The conduction band of antimony selenoiodide (SbSeI) lies 1.7 eV above its valence band. SnSe0.87S0.1I0.03 exhibits a band gap of around 0.93 eV. Consider K0.8Fe1.6Se2, which has a band gap of 0.5 eV. The conduction band of KPAuSe₃ lies 1.93 eV above its valence band. Lead selenite (PbSeO₃)'s band gap is approximately 3.17 eV. It takes approximately 1.34 eV to lift an electron across the band gap of Sb0.4Bi0.6SeI.